The bandgap of titanium diboride (TiB2) is 0 eV, as it is metallic. Take the bandgap of Zn2BHO4 to be about 5.33 eV.